| composition | unit cell, lab-measured |
|---|---|
| NiI2 (R-3m, film, 1 layer) | a = 3.85 Å |